For MgNi3C, the band gap is zero.

Another example is nickel difluoride, with a band gap of 9.0 eV.

CeNiGe3 is a metal, with no band gap.

For ThNi2Al3, the band gap is zero.

The band gap of cerium nickel borocarbide (CeNi2B2C) is 0 eV, as it is metallic.

K(NiS)2 has a band gap of 0 eV. It is a metal.

What is the band gap of CeNi2Ge2? It has none, as it is a metal.

U3Bi4Ni3's band gap is about 0.1 eV.

DyNiSb is a narrow-gap material whose band gap is around 0.13 eV.

Take the band gap of nickel orthotellurate (Ni3TeO6) to be 2.6 eV.